Values from experiment

Mn3AlC (Pm-3m, 0 K): Net saturation moment per Mn atom of Mn3AlC at 0 K in its ferromagnetic state, from a saturation magnetisation of 99.6 emu/g | lab-measured | value 1.2 muB per Mn atom
MnSb (P63/mmc): Saturation moment per Mn atom of ferromagnetic MnSb (Mn spins parallel), from earlier experiments; temperature not stated | lab-measured | value 3.6 muB per Mn atom
Mn3ZnC (Pm-3m, powder): Ordered moment per Mn atom in the collinear, ferromagnetically aligned Mn layers of the low-temperature ferrimagnetic state of Mn3ZnC | lab-measured | value 1.6 muB per Mn atom